Experimental results

composition, source, direction of the moments
"TbNi10Si2 (P4/nmm, of the Tb moments, at 1.6 K, by neutron diffraction, on a powder, for Tb)", experimental, along c
"CdCr2O4 (Fd-3m, in a spiral, with the lattice distorted to tetragonal, by spherical neutron polarimetry)", experimental, in a {100} plane that contains the elongated axis
"RuSnU (P-62m, by Mössbauer spectroscopy)", experimental, along c
"KFeO2 (Pbca, at 10 K, by neutron diffraction, on a powder)", experimental, along the 11.2 Å axis
"La2Mn2Se2O3 (I4/mmm, at 6 K, by neutron powder diffraction)", experimental, along c
"CoTeMoO6 (P21212, at 5 K, by neutron diffraction, on a single crystal)", experimental, perpendicular to the 8.8 Å axis
"CuDySn (P63mc, at 1.5 K, by neutron diffraction, on a polycrystal)", experimental, at 44.6° from c
"LiFePO4 (Pnma, with a slight tilt away from it, at 10 K, by neutron diffraction, on a single crystal)", experimental, along the 6.01 Å axis